The band gap is 2.56 eV for LaSO and 2.75 eV for BiOBr.